The accepted value for the band gap of Cs2NaBiCl6 is 3.42 eV. Ba5In4Bi5 is a metal (Eg = 0 eV). Another example is Bi4B2O9, with a band gap of 3.02 eV. Consider BiO2, which has a band gap of 2.0 eV. BiRh has no band gap: it is a metal. What is the band gap of ZnBi2O6? It is around 1.8 eV.